Bandgap
- RuPAs: 0.8 eV
- CeCd3P3: 0.75 eV